La₃Ni₄P₄O₂
Band gap: 0 eV

LaOI
Band gap: 4.82 eV

LaS
Band gap: 0 eV

SrLa₂Ti₃O₁₀
Band gap: 3.14 eV